It takes 11.5 eV to lift an electron across the band gap of NaF. Sr2F2Bi0.667S2 (E_g = 1.85 eV) is a semiconductor. It takes 10.9 eV to lift an electron across the band gap of RbCaF3. KNiF3 is known to have a band gap of approximately 6.2 eV. The band gap in Zn2NF amounts to about 2.8 eV. LiYF4 possesses a band gap of approximately 10.3 eV.